Laboratory data

## Br (Cmce): Approximate pressure at which compressed solid molecular bromine becomes metallic (its band gap having fallen to zero), as proposed from electrical conductivity experiments
Lab-measured results
value: 60 GPa